Some typical values of the energy gap are 0 eV for Zr4Al3, 0 eV for URu2Al10, 0 eV for ZrNi2Al, 9.0 eV for BeAl2O4, 2.5 eV for Al4SiC4 and 2.3 eV for Al0.9In1.1Se3.